Some typical values of the band gap are 12.2 eV for MgF2, 8.2 eV for InF3, 1.6 eV for KBiFe2O5, 0.55 eV for PbFe2Te4, 0.85 eV for FeSi2, 2.8 eV for Y3Fe5O12, 1.33 eV for In2FeS3.6Se0.4, 1.5 eV for NaSn0.5Fe0.5S2, 1.5 eV for BaFe2(PO4)2 and 0.92 eV for FeTe2.